Sr2Si5N8
Band gap: 4.68 eV

SiH0.8O0.1Cl0.1
Band gap: 2.53 eV

LaPt3Si
Band gap: 0 eV

Ag2ZnSiS4
Band gap: 3.28 eV

GdRh2Si2
Band gap: 0 eV

Ir4Si10Y5
Band gap: 0 eV

CdSiP2
Band gap: 2.2 eV

Cd4SiSe6
Band gap: 1.95 eV

CaMgSi
Band gap: 0.26 eV

SiAs
Band gap: 1.45 eV